It takes around 3.35 eV to lift an electron across the forbidden gap of Ba0.4Sr0.6Nb2O6. Cu2BaGeSe4 is known to have a forbidden gap of about 1.88 eV. Take the forbidden gap of BaCeCuS3 to be 1.8 eV. Eg(Ag2BaGeSe4) = 1.57 eV.